CuRhO2 possesses a forbidden gap of approximately 1.9 eV. How wide is the forbidden gap in Cu2O? It's 2.1 eV. Al2Cu is metallic, so its forbidden gap is 0 eV. For CuIn2Se3.5, the forbidden gap is around 1.22 eV.